The accepted value for the band gap of Sr0.95Ti0.95Cu0.05O3 is about 3.27 eV. The band gap of Hf0.3Ti0.7Se2 is about 0.1 eV. The band gap of lanthanum titanium trioxide is around 0.2 eV. Ti5Ge3 has a band gap of 0 eV. It is a metal. $E_g$(zinc metatitanate (ZnTiO3)) = 3.1 eV. Titanium diberyllide has no band gap: it is a metal.